CeB₂Rh₂C has no band gap: it is a metal.

What is the band gap of Ce? It has none, as it is a metal.

CeRh₃C is a metallic conductor, and has no band gap.

The band gap of Ce₃In is 0 eV, as it is metallic.

CeIr₃ is a metallic conductor, and has no band gap.

The band gap of CeAl₃ is 0 eV, as it is metallic.